Band gap
- Zn0.33Cd0.67Se: 1.99 eV
- K2FeGe3Se8: 1.95 eV